formula & method & optical gap [eV] \\
\hline
LiGaO2 (Pna21, lowest exciton for E parallel to b, along b) & experiment & 6.1 \\
KBiS2 (R-3m, at room temperature, by diffuse reflectance, on a powder) & experiment & 1.6 \\
Ti0.918Ta0.082O2 (I41/amd, film, UV-vis transmittance) & experiment & 3.5 \\
SnO2 (P42/mnm, nanostructure, UV-vis absorption) & experiment & 3.4 \\